The energy gap of Ru7B3 is 0 eV, as it is metallic. RuS1.92's energy gap is 1.29 eV. LaRu2As2 is a metal (E_g = 0 eV). RuS1.96 (E_g = 1.38 eV) is a semiconductor.